Forbidden gap
- SrCaTa2(NO2)2: 2.35 eV
- Na2HC3N3O3: 5.06 eV
- Nd4Se3O4: 1.87 eV
- Nb2O5: 3.4 eV